YIn₃
Band gap: 0 eV

Y4O4Se2.83
Band gap: 1.28 eV

CuYO₂
Band gap: 3.5 eV

YCrB₄
Band gap: 0.2 eV

YCu₂
Band gap: 0 eV

YCr₆Ge₆
Band gap: 0 eV

YTiO₃
Band gap: 1.0 eV

YZn
Band gap: 0 eV

AgYSiS₄
Band gap: 3.18 eV

SrY₂O₄
Band gap: 6.1 eV